For SrCuO2, Eg = 1.42 eV.

For KCuCe2S6, the band gap is about 1.8 eV.

How wide is the band gap in cupric selenite (CuSeO3)? It's 3.9 eV.

With a band gap of around 2.4 eV, copper(II) tantalate (CuTa2O6) is a semiconductor.

Consider LiCu3TiTe4, which has a band gap of approximately 1.34 eV.

Take the band gap of CuBi2O4 to be 1.75 eV.

The accepted value for the band gap of Cu2Sn3S7 is about 0.93 eV.

Ni3CuN is metallic, so its band gap is 0 eV.

Cs5Cu3Cl6I2 exhibits a band gap of around 3.74 eV.

Ca3Cu2O4Cl2 is a semiconductor. Its band gap is approximately 1.4 eV.